Laboratory data

compound, source, value [Ca fraction x of La sites]
"LaVO4 (P21/c, powder): Highest nominal Ca fraction x at which sol-gel La1-xCaxVO4 powder was reported to keep the monoclinic (monazite) LaVO4 structure, by X-ray diffraction, in a series reaching x = 0.2", experimental, 0.1